For LaCo₂AsN, the band gap is zero. Li0.2Zn0.8Ge1.2Ga0.8N3 is a wide-gap material. Its band gap is around 3.16 eV.